Ba2ZrTiO6 is characterized by a forbidden gap of approximately 3.3 eV.

KBe2BO3F2 (Eg = 8.43 eV) is an insulator.

Cerium nickel borocarbide is metallic, so its forbidden gap is 0 eV.

What is the forbidden gap of Fe5SiB2? It has none, as it is a metal.